The energy gap is 1.81 eV for Cs2Sn0.25Ti0.75Br6, 0 eV for Ti₂CuS₄, 3.5 eV for gadolinium titanate (Gd₂Ti₂O₇), 2.0 eV for Sm₂Ti₂S₂O₅, 3.85 eV for BaLa₄Ti₄O₁₅, 0 eV for Ti₂SC, 3.36 eV for calcium bismuth titanate (CaBi₄Ti₄O₁₅), 0.3 eV for barium titanium trisulfide (BaTiS₃), 0 eV for Ti₂GeC and 2.14 eV for TlSn₂I₅.